Band-gap energy
- Cs2SnI5.28Cl0.72: 1.38 eV
- Cs2NaScI6: 3.1 eV
- CsPb2Cl1.77Br3.23: 3.91 eV
- Cs2Hg6S7: 1.63 eV
- CsZn0.25W1.75O6: 3.5 eV
- Cs2Tl2Cl6: 2.5 eV
- CsCdGdSe3: 2.6 eV
- CsCdInTe3: 1.78 eV
- cesium molybdenyl iodate (CsMoO3(IO3)): 3.1 eV
- CsBiC4: 0 eV